Laboratory data

| formula | value [eV per unit Mn fraction x], lab-measured |
|---|---|
| ZnTe (F-43m): Slope dE/dx of the low-temperature excitonic band gap of zinc-blende Zn1-xMnxTe with the fraction x of Zn replaced by Mn, linear over 0 < x < 0.6 with intercept 2.376 eV (positive: Mn widens the gap) | 0.82 |